Table 7. Band gap of some solids
Material	$E_g$ (eV)
Nb5Sb4	0
PdSbSe	0
Sb2Se1.5Te1.5	0.09
BaFe4Sb12	0
cesium antimonide	1.6
Bi0.6Sb1.4Te3	0.18